Some typical values of the band gap are 2.5 eV for Pb₄SCl₆, 3.65 eV for Pb₄(BO₃)₂SO₄, 0.25 eV for Pb0.97Ge0.03Se, 1.38 eV for Pb₁₄As₆S₂₃, 2.48 eV for PbSbO₂I, 1.7 eV for barium orthoplumbate, 2.99 eV for Pb₅(VO₄)₃Cl, 2.41 eV for Pb₂VO₂(SeO₃)₂Cl, 0 eV for PbTl₂ and 4.79 eV for potassium lead chloride (KPb₂Cl₅).